Laboratory data

As measured, YAlO3 (Pnma) is found to have a Ce3+ Stokes shift of 0.54 eV.
As measured, LaP3O9 (C2221) is found to have a Ce3+ Stokes shift of 0.21 eV.
SrHfO3 (Pnma) was studied experimentally, and its Ce3+ Stokes shift equals 0.84 eV.
GdScO3 (Pnma) was studied experimentally, and its Ce3+ Stokes shift equals 0.74 eV.
LaN5Si3 (P212121) was studied experimentally, and its Ce3+ Stokes shift equals 0.55 eV.
As measured, LaBr3 (P63/m) is found to have a Ce3+ Stokes shift of 0.54 eV.